What is the band gap of gallium monoselenide? It is 2.05 eV. What is the band gap of Ag0.5Ga0.5Ge0.5Se2? It is about 1.86 eV.